LaAl4Co (Pmma) was studied experimentally, and its unit cell equals a = 7.701 Å, b = 4.082 Å, c = 7.023 Å, 18.40 Å³ per atom. As measured, C7H9F2INS (P-1, 180 K) is found to have a unit cell of 11.21 Å³ per atom. K2Cu3P4O12F4 (P21/c, 120 K) was studied experimentally, and its unit cell equals 12.69 Å³ per atom. As measured, Al3Pb5F19 (I4cm, 160 K) is found to have a unit cell of a = 14.07 Å, c = 7.3 Å, 13.38 Å³ per atom. As measured, H16PtC4N2Cl2O2 (P21/c, 150 K) is found to have a unit cell of 9.59 Å³ per atom. As measured, Na2Ti0.94Cr0.06O2.97 (C2/c, doped, beta, monoclinic) is found to have a unit cell of a = 12.986 Å, b = 13.885 Å, c = 9.5 Å. Tl2PS3 (Pbca) was studied experimentally, and its unit cell equals a = 11.41 Å, b = 16.366 Å, c = 13.321 Å, 25.91 Å³ per atom. As measured, C6H10B2F2O6 (P21/c, 100 K) is found to have a unit cell of a = 9.551 Å, b = 28.212 Å, c = 7.652 Å. As measured, Ba5Si2N6 (P212121) is found to have a unit cell of a = 6.159 Å, b = 10.305 Å, c = 15.292 Å, 18.66 Å³ per atom. As measured, Na2ZnH4(SeO5)2 (P-1) is found to have a unit cell of a = 5.93 Å, b = 7.178 Å, c = 5.571 Å. As measured, K2H9C6S4NO2 (P21/c, 150 K) is found to have a unit cell of 15.06 Å³ per atom. H12WC5N2Cl5O (P21/c, 100 K) was studied experimentally, and its unit cell equals 12.62 Å³ per atom. As measured, NdSF (P4/nmm) is found to have a unit cell of a = 3.928 Å, c = 6.906 Å, 17.76 Å³ per atom. H12C4N5Cl (P21/c, 100 K) was studied experimentally, and its unit cell equals 9.02 Å³ per atom. Hf2Al3 (Fdd2) was studied experimentally, and its unit cell equals a = 9.529 Å, b = 13.763 Å, c = 5.522 Å. Li2SrSi2N4 (Pa-3, cubic, isotypic to Li2EuSi2N4) was studied experimentally, and its unit cell equals a = 10.714 Å. As measured, Cs2SnI6 (Fm-3m, powder, cubic vacancy-ordered perovskite) is found to have a unit cell of a = 11.628 Å. MoH5C6O3F3 (C2/c, 123 K) was studied experimentally, and its unit cell equals 10.91 Å³ per atom. As measured, Rb2PdC2 (P-3m1, powder, 4 K) is found to have a unit cell of a = 5.323 Å, c = 5.299 Å. C7H4Cl2O (P21, 120 K) was studied experimentally, and its unit cell equals 12.56 Å³ per atom. As measured, K2H4OsO6 (I4/mmm, 173 K) is found to have a unit cell of a = 5.586 Å, c = 9.417 Å, 11.30 Å³ per atom. As measured, C12H16Cl2CuN4O2 (P-1, 123 K) is found to have a unit cell of a = 3.802 Å, b = 8.014 Å, c = 12.261 Å. Sr2Mn2O5 (Pbam) was studied experimentally, and its unit cell equals a = 5.523 Å, b = 10.761 Å, c = 3.811 Å, 12.58 Å³ per atom. As measured, Cd2Re2O7 (Fd-3m, powder, cubic pyrochlore, 300 K) is found to have a unit cell of a = 10.226 Å.